| Material | $E_g$ (eV) |
|---|---|
| EuIr₄In₂Ge₄ | 0.26 |
| iridium disulfide (IrS₂) | 0.9 |
| TaIrSn | 2.4 |
| Nb₃Ir | 0 |
| Ge₂Ir₂La | 0 |
| CeIr₃B₂ | 0 |